CeInCu2
Energy gap: 0 eV

copper tantalum selenide
Energy gap: 2.35 eV

CuGa0.3Al0.7O2
Energy gap: 2.1 eV

BaCu2Ge0.3Sn0.7Se4
Energy gap: 1.57 eV

copper tungsten sulfide
Energy gap: 2.1 eV

K3Cu3Th2S7
Energy gap: 2.49 eV

MgDy2S4
Energy gap: 2.38 eV

DyMn2O5
Energy gap: 1.78 eV

Dy2Mo2O7
Energy gap: 0.17 eV

Bi0.6Dy0.4VO4
Energy gap: 2.62 eV